Energy gap
- Na₂In₂SiS₆: 3.27 eV
- NaBi₃O₄Cl₂: 3.04 eV